compound, source, unit cell
USi3 (Pm-3m), experimental, "a = 4.036 Å, 16.44 Å³ per atom"